Table 7. Energy gap of some solids
Material	$E_g$ (eV)
Sc₃NiC₄	0
WC	0
Ce₂C₃	0
MoC0.5	0
Cu(NCS)₂	1.3
C₂₂H₁₄ (P-1)	1.78
NbC	0
Ga₂Mo₂C	0
Fe₃C	0
LuC₂	0